Measured properties

[measured] La4Ni3O10 (P21/c, powder, monoclinic to tetragonal, 300 K): P21/a to I4/mmm, lower bound of the 12.6-13.4 GPa range: value = 12.6 GPa
[measured] Kr (P63/mmc): Approximate pressure at which fcc krypton begins to turn into hcp on compression, seen as the first nanometric hcp stacking faults (onset only: fcc is the form below it, and the two phases coexist over a very wide range above it): value = 2.7 GPa
[measured] Si (Cmcm): Zero-pressure bulk modulus of silicon in the Ia-3 (BC8, Si-III) structure (absolute value, uncertainty 10 GPa; the same table gives 101.5 GPa for diamond-cubic silicon): value = 120 GPa
[measured] Bi (R-3m, polycrystal): Bulk modulus of Bi after the change from R-3m to bcc (Bi-V), extrapolated to zero pressure by a Vinet fit to room-temperature data from 10 to 259 GPa (K0' = 5.8, V0 = 31.67 A^3/atom): value = 38.2 GPa